{"formula": "C18H2Cl2F5NO2 (P-1, 100 K)", "source": "measured", "unit cell": "12.64 Å³ per atom"}
{"formula": "RbAlF4 (P4/mbm)", "source": "measured", "unit cell": "a = 5.125 Å, c = 6.283 Å, 13.75 Å³ per atom"}
{"formula": "MnH2C6SO4 (C2/c, 296 K)", "source": "measured", "unit cell": "12.57 Å³ per atom"}
{"formula": "Sr2Hf0.94Ti1.06O6 (Pm-3m, 13.9 nm)", "source": "measured", "unit cell": "a = 3.989 Å"}
{"formula": "DyHTe (P-6m2)", "source": "measured", "unit cell": "c = 4.16 Å"}
{"formula": "C12H10AgN3O5 (C2, 198 K)", "source": "measured", "unit cell": "10.73 Å³ per atom"}
{"formula": "AgBi2S3Cl (P21/m)", "source": "measured", "unit cell": "23.39 Å³ per atom"}
{"formula": "TmRh4B4 (I41/acd)", "source": "measured", "unit cell": "a = 7.412 Å, c = 14.87 Å"}
{"formula": "Na3PS4 (P-421c, tetragonal)", "source": "measured", "unit cell": "a = 6.952 Å, c = 7.076 Å"}
{"formula": "Cr1.96Fe0.04O3 (R-3c)", "source": "measured", "unit cell": "a = 4.963 Å, c = 13.594 Å"}
{"formula": "Cu2.10Zn1.02Ge0.77Si0.20Se4 (I-4)", "source": "measured", "unit cell": "a = 5.599 Å, c = 11.017 Å"}
{"formula": "CsSO2F (R3m, powder)", "source": "measured", "unit cell": "a = 6.592 Å, c = 8.005 Å"}
{"formula": "Pb3O2Br2 (Pnma)", "source": "measured", "unit cell": "a = 12.244 Å, b = 5.872 Å, c = 9.799 Å"}
{"formula": "Hf5Ge3 (P63/mcm, polycrystal)", "source": "measured", "unit cell": "c = 5.543 Å"}
{"formula": "Tb5Br8 (C2/m)", "source": "measured", "unit cell": "30.01 Å³ per atom"}
{"formula": "Ti1.007S2 (P-3m1, 295 K)", "source": "measured", "unit cell": "a = 3.4 Å, c = 5.701 Å"}